Pr2Ru2O7 is a narrow-gap material whose bandgap is around 0.25 eV. The accepted value for the bandgap of RuGa2 is around 0.42 eV. For Ru, the bandgap is zero. PRuTi is metallic, so its bandgap is 0 eV. What is the bandgap of HfRuP? It has none, as it is a metal. What is the bandgap of CeRuSiH? It has none, as it is a metal.